Table 6. Band gap of some solids
Material	E_g (eV)
Fe2TiO5	2.2
Ti2Te2P	0
PbHg3Ti4O12	2.12
Ti3SiC2	0
LiCu3TiS4	2.23
BaTiS3	0.3
Ti0.995Cu0.005O2	3.17
TiIrSb	2.4
Ti	0
LaTiO3	0.2